With a gap of about 1.63 eV, CsAgSe4 is a semiconductor.

CsZnErSe3 is known to have a gap of 2.63 eV.

CsZnLaTe3 is a semiconductor whose gap is 2.12 eV.

Cs(SbS2)2 has a 2.05 eV gap.

CsF is an insulator. Its gap is around 9.9 eV.

Cs2Au2I6 possesses a gap of 1.31 eV.